Some typical values of the band-gap energy are 2.24 eV for PbTa2V2O11, 4.75 eV for Sr5Ta4O15, 4.66 eV for Ba2ScTaO6, 0 eV for VTa3S6, 2.35 eV for Rb6Ta4S25 and 4.0 eV for NaTaO3.